BaHf0.45Zr0.55S3 has a band gap of about 1.88 eV. HfIrSi is metallic, so its band gap is 0 eV. Ta0.5Hf0.5N0.5O1.5's band gap is 2.27 eV. HfRe2 has no band gap: it is a metal.